V3O5 (Eg = 0.62 eV) is a semiconductor. The band gap of EuO (1.12 eV) is narrower than that of GeO2 (rutile) (4.68 eV). How wide is the band gap in Gd2O3? It's around 5.3 eV. It takes around 2.18 eV to lift an electron across the band gap of AgGaO2 (β). The band gap of Eu2O3 is approximately 4.3 eV. MgWO4 is characterized by a band gap of around 4.06 eV. BiOIO3 exhibits a band gap of approximately 3.2 eV. Sr2ZnCu2(SO)2 is a semiconductor whose band gap is about 2.7 eV. It takes 3.66 eV to lift an electron across the band gap of Lu0.5Yb0.5VO4.